Experimental results

compound	value (measured) [kJ/m3]
MnGaCo2 (Fm-3m, film, 10 nm, 300 K): Strain-induced uniaxial magnetic anisotropy constant along the film normal [001] under biaxial (not uniaxial) tensile strain in the (001) plane, with a = 5.810 A and c = 5.727 A (unstrained 5.77 A), shape anisotropy excluded; negative favours in-plane magnetisation. 10 nm film at 300 K	-95